Ba0.35Sr0.65Si2 has a 1.15 eV band gap. For SrRu₂As₂, the band gap is zero. Consider Sr0.97La0.03TiO3, which has a band gap of around 3.12 eV. SrPt₂Bi₂ is a metallic conductor, and has no band gap.